composition & method & band gap [eV] \\
\hline
Y2NiMnO6 (P21/c, ceramic, monoclinic B-site ordered double perovskite, UV-visible absorption) & experiment & 1.68 \\
Al0.23Ga0.77N (P63mc, wurtzite, deep-UV photoluminescence, 300 K) & experiment & 3.88 \\
GaAs (F-43m, film, zincblende, photoluminescence, 300 K) & experiment & 1.41 \\
RuGe (P213, ceramic, B20 cubic, electrical resistivity) & experiment & 0.15 \\